Ba3Y4O9 is an insulator whose band gap is 5.59 eV. Re2Y is metallic, so its band gap is 0 eV. The valence and conduction bands of cesium lithium yttrium chloride (Cs2LiYCl6) are separated by approximately 7.5 eV. Yttrium manganate has a 1.28 eV band gap. For CsZnYSe3, Eg = 2.41 eV. Os2Y is a metallic conductor, and has no band gap. The valence and conduction bands of BYNO are separated by around 3.8 eV. CoIn8Y2 is a metal, with no band gap. Another example is Y2GdSbO7, with a band gap of about 2.44 eV. What is the band gap of YBa2Cu3O6? It is about 1.7 eV.